By experiment, one obtains for KSCN (Pbcm, powder, at 589 nm, greatest principal value) a refractive index of 1.7.
Measurements on CuF2H4O2 (C2/m, powder, at 589 nm, greatest principal value) yield a refractive index of 1.5.
Measurements on Mg2.9Fe0.1P2O8 (P21/c, at 589 nm, middle principal value) yield a refractive index of 1.5.
By experiment, one obtains for Al2O3 (R-3c, at 546 nm, in the basal plane, 293 K) a refractive index of 1.8.
Measurements on Ca3Al2Si3O12 (Ia-3d, at 589 nm) yield a refractive index of 1.7.
By experiment, one obtains for Ga5CuSe8 (P-42m, polycrystal, at 1550 nm, 295 K) a refractive index of 2.7.
Measurements on Y3Al5O12 (Ia-3d, at 600 nm) yield a refractive index of 1.8.
By experiment, one obtains for Mg2GeO4 (Pnma, powder, at 589 nm, least principal value) a refractive index of 1.7.
Measurements on Ag2SO4 (Fddd, powder, at 589 nm, least principal value) yield a refractive index of 1.8.
Measurements on BaTi(SiO3)3 (P-6c2, at 589 nm, in the basal plane) yield a refractive index of 1.8.
Measurements on CaO2H2 (P-3m1, at 589 nm, in the basal plane) yield a refractive index of 1.6.
By experiment, one obtains for PbSO3 (P21/m, at 589 nm, greatest principal value) a refractive index of 2.1.
By experiment, one obtains for Ni0.98Mg0.86Fe0.16C2O6 (R-3c, at 589 nm, in the basal plane) a refractive index of 1.8.
By experiment, one obtains for LiInS2 (Pna21, at 10600 nm, middle principal value, 293 K) a refractive index of 2.1.
By experiment, one obtains for Rb2Co2S3O12 (P213, powder, at 589 nm) a refractive index of 1.6.
By experiment, one obtains for Ag3AsS3 (R3c, at 589 nm, in the basal plane) a refractive index of 3.1.